Measured properties

When KMgF3 (Pm-3m, 298 K) is measured, the bulk modulus is 76 GPa.

When Al2Mo3C (P4132, give or take 15, at 293 K, by x-ray diffraction under pressure, on a polycrystal) is measured, the bulk modulus is 222 GPa.

Researchers measured ZrN (Fm-3m) and found that its bulk modulus is 248 GPa.

Researchers measured SrS (Fm-3m, powder) and found that its bulk modulus is 58 GPa.

When CrCoNi (Fm-3m) is measured, the bulk modulus is 187 GPa.

Researchers measured CsNiCl3 (P63/mmc, 295 K) and found that its bulk modulus is 22 GPa.